La2Mn2Se2O3
Band gap: 1.38 eV

LaOCuSe
Band gap: 2.8 eV